Laboratory data

formula, source, optical gap [eV]
"Cs2TiBr4I2 (Fm-3m, indirect optical onset)", experimental, 1.13